Experimental results

GdAs (Fm-3m) by measurement -> unit cell a = 5.854 Å, 25.08 Å³ per atom
Co (Fm-3m, powder, face-centred cubic, 300 K) by measurement -> unit cell a = 3.546 Å
FeMoClO4 (P4/nmm) by measurement -> unit cell a = 6.685 Å, c = 5.089 Å, 16.24 Å³ per atom
Co3SnInS2 (R-3m, powder, shandite-type, hexagonal setting) by measurement -> unit cell a = 5.311 Å, c = 13.476 Å
Cu2GeSe3 (Imm2) by measurement -> unit cell c = 5.485 Å
MgSiO3 (Pbca) by measurement -> unit cell a = 5.178 Å, b = 18.21 Å, c = 8.812 Å, 10.39 Å³ per atom
Mo0.8Mn4.2SiB2 (I4/mcm) by measurement -> unit cell a = 5.678 Å, c = 10.64 Å
Fe2B (I4/mcm) by measurement -> unit cell c = 4.25 Å
La4Rh3 (I-43d) by measurement -> unit cell a = 8.961 Å, 25.70 Å³ per atom
CsSbP2O8 (P-3, 293 K) by measurement -> unit cell a = 4.825 Å, c = 9.226 Å, 15.50 Å³ per atom
Sr3Ir2O7 (C2/c, monoclinic bilayer Ruddlesden-Popper, standard setting, 100 K) by measurement -> unit cell a = 20.917 Å, b = 5.508 Å, c = 5.5 Å
Ag0.9Pt1.1 (Fm-3m) by measurement -> unit cell a = 3.996 Å
MnAl2Fe (Pm-3m) by measurement -> unit cell a = 2.95 Å
Co0.9Ni0.1Zr2 (I4/mcm, 303 K) by measurement -> unit cell a = 6.375 Å, c = 5.475 Å
CsC8 (P6222, powder, hexagonal stage-1 (CsC8-I), 300 K) by measurement -> unit cell a = 4.96 Å, c = 17.847 Å
RbTbP4O12 (P21/c, 298 K) by measurement -> unit cell 13.44 Å³ per atom
Sb2Te2Se (R-3m, 302 K) by measurement -> unit cell a = 4.188 Å, c = 29.937 Å, 30.32 Å³ per atom
K3VO4 (I-42m) by measurement -> unit cell a = 5.93 Å, c = 8.11 Å, 17.82 Å³ per atom
NbPS (Immm) by measurement -> unit cell a = 3.438 Å, b = 4.725 Å, c = 11.88 Å, 16.08 Å³ per atom
TlPO4 (Cmcm) by measurement -> unit cell a = 5.395 Å, b = 8.01 Å, c = 7.071 Å
Fe3Ni (Fm-3m) by measurement -> unit cell a = 3.584 Å
CsPrZnTe3 (Cmcm, 153 K) by measurement -> unit cell a = 4.49 Å, b = 16.647 Å, c = 11.929 Å
FePO4 (P21/c, powder) by measurement -> unit cell a = 5.48 Å
Mg0.9595Fe0.0405SiO3 (Pnma, doped, orthorhombic perovskite (Pbnm), Pbnm setting, 300 K) by measurement -> unit cell a = 4.941 Å, b = 6.915 Å, c = 4.784 Å